CsZnPrTe3 has a bandgap of approximately 2.12 eV.

Na2ZnSn2S6 possesses a bandgap of about 2.71 eV.

Zn3Pb3TeP2O14 has a 4.9 eV bandgap.

Another example is LiZnAs, with a bandgap of 1.51 eV.

For Zn2Te3O8, the bandgap is 3.75 eV.

In2O3(ZnO)3 has a 2.6 eV bandgap.